Ag2Nb4O11 exhibits a bandgap of 3.1 eV. Co2GeO4 is known to have a bandgap of 3.16 eV. $E_g$(Li0.031Ni0.969O) = 3.84 eV. The valence and conduction bands of AgMnO2 are separated by around 1.43 eV.